Mg3As2 exhibits an energy gap of around 2.6 eV.

In3As1.989P1.011 (E_g = 0.7 eV) is a semiconductor.